Values from experiment

Experiment gives TiO2 (P42/mnm) a unit cell of a = 4.59 Å, c = 2.96 Å, 10.39 Å³ per atom. Experiments find that BiCuSeO (P4/nmm, powder, tetragonal layered, LaFeAsO-type, 298 K) has a unit cell of a = 3.928 Å, c = 8.931 Å. Experiment gives K3SbTe3 (P213) a unit cell of a = 10.393 Å, 40.09 Å³ per atom. Experiments find that SnS2 (P-3m1, powder) has a unit cell of a = 3.649 Å. Experiments find that BaTi4O9 (Pmmn, powder) has a unit cell of a = 3.797 Å, b = 14.532 Å, c = 6.294 Å. Experiment gives EuBi2BrO4 (P4/mmm, powder) a unit cell of a = 3.901 Å, c = 9.179 Å. Experiment gives YMn6Sn6 (P6/mmm, HfFe6Ge6-type hexagonal, 300 K) a unit cell of a = 5.54 Å, c = 9.02 Å. Experiments find that Cu3P (P-3c1) has a unit cell of a = 7.07 Å, c = 7.135 Å, 12.87 Å³ per atom. Experiment gives ZnPH3CO4 (R-3, 296 K) a unit cell of a = 15.97 Å, c = 7.783 Å, 9.55 Å³ per atom. Experiment gives Mn0.907Li0.093N (I4/mmm, 295 K) a unit cell of c = 4.151 Å. Experiments find that K2Pd3Se4 (Fddd, powder) has a unit cell of c = 6.317 Å. Experiment gives Ba(CdSb)2 (P-3m1) a unit cell of a = 4.77 Å, c = 8.08 Å. Experiment gives Ni0.378Au0.622 (Fm-3m, nanostructure) a unit cell of a = 3.91 Å. Experiment gives HC2S2N2 (C2/c, 291 K) a unit cell of 15.05 Å³ per atom. Experiments find that Cu1.88Mn0.74Fe0.38BO5 (P21/c, monoclinic ludwigite, 300 K) has a unit cell of a = 3.144 Å, b = 12.025 Å, c = 9.468 Å. Experiment gives Ba0.92Gd0.08SnO3 (Pm-3m, film) a unit cell of a = 4.12 Å. Experiment gives Rb2SnO2 (P212121) a unit cell of a = 5.761 Å, b = 7.493 Å, c = 11.167 Å, 24.10 Å³ per atom. Experiment gives FeSb2 (Pnnm) a unit cell of a = 5.833 Å, b = 6.538 Å, c = 3.197 Å, 20.32 Å³ per atom. Experiment gives LaFeAsO (P4/nmm, tetragonal, 300 K) a unit cell of a = 4.035 Å, c = 8.741 Å. Experiment gives Y (P63/mmc) a unit cell of a = 3.647 Å, c = 5.731 Å. Experiment gives Cs3Bi2Cl9 (Pnma, 294.2 K) a unit cell of c = 13.196 Å. Experiment gives Zr2Al0.3Sb0.7C (P63/mmc) a unit cell of a = 3.367 Å, c = 14.62 Å. Experiment gives Gd3Ga3Al2O12 (Ia-3d, 295 K) a unit cell of a = 12.271 Å. Experiments find that ZnO (P63mc, nanostructure) has a unit cell of a = 3.243 Å, c = 5.202 Å.